SrRuO3 is a metal, with no band gap.

The accepted value for the band gap of Ba3Sc1.5In0.5O5Cu2S2 is approximately 2.8 eV.